Ba3Ta2Se9
Gap: 1.6 eV

Hg3TaF6
Gap: 0 eV

LaTa3O9
Gap: 3.87 eV

NaTaO3
Gap: 4.0 eV

K3Ta2AsS11
Gap: 2.21 eV

Ta5Ge3
Gap: 0 eV

PbTaSe2
Gap: 0 eV

OsTa
Gap: 0 eV

Ta3Pb
Gap: 0 eV

Ti75Ta25
Gap: 0 eV